Band gap
- LaIn₃: 0 eV
- In: 0 eV
- CdIn₂S₄: 2.28 eV
- Zn₅In₂S₈: 2.84 eV